RhAsS is known to have a band gap of approximately 1.2 eV.

It takes 2.8 eV to lift an electron across the band gap of La2S3.

FeTa3S6 is a metal ($E_g$ = 0 eV).

CdS (wurtzite)'s band gap is 2.42 eV.

KSb5S8's band gap is 1.82 eV.

TlBiP2S6 is known to have a band gap of approximately 1.81 eV.

Li2CoSnS4's band gap is 2.42 eV.

CrSbS3 is a semiconductor. Its band gap is 0.9 eV.

It takes around 3.38 eV to lift an electron across the band gap of LiZnPS4.

For SrTmCuS3, $E_g$ = 2.57 eV.